It takes 2.75 eV to lift an electron across the energy gap of BiOBr.

NbBr5 is a semiconductor. Its energy gap is about 2.0 eV.

The energy gap in CsPb2Br5 amounts to 3.4 eV.

K2TeBr6 exhibits an energy gap of approximately 2.17 eV.

For Cs2TiBr2I4, Eg = 1.04 eV.

Cs2BiAgBr6's energy gap is 2.19 eV.